Band-gap energy
- GaTe0.65Se0.35: 1.8 eV
- Ba3Sc2Cu2Se2O5: 3.09 eV
- iridium(IV) selenide: 1.0 eV
- thallium selenoiodide (Tl6SeI4): 1.86 eV
- Na4MgGe2Se6: 2.53 eV
- Li0.5Ag0.5GaSe2: 2.2 eV